Measured properties

[measured] V9O17 (P-1): unit cell = 9.96 Å³ per atom
[measured] SrCoO3 (Pm-3m): unit cell = a = 3.829 Å, 11.23 Å³ per atom
[measured] C28H15N5 (P-1, 293 K): unit cell = 10.91 Å³ per atom
[measured] CeAgZnAs2 (P-3m1): unit cell = a = 4.288 Å, c = 6.935 Å